Ba2Pt9B6
Energy gap: 0 eV

PuRu2
Energy gap: 0 eV

PuRh3
Energy gap: 0 eV

PuPt2In7
Energy gap: 0 eV